Y₃GaS₆ is characterized by a bandgap of 2.88 eV.

With a bandgap of 3.1 eV, Ga₄SnS₇ is a wide-gap material.

Consider CuIn0.88Ga0.12Se2, which has a bandgap of around 1.02 eV.

GaLa₃ is a metallic conductor, and has no bandgap.

What is the bandgap of UGa₃? It has none, as it is a metal.

How wide is the bandgap in TlGaSe₂? It's 1.93 eV.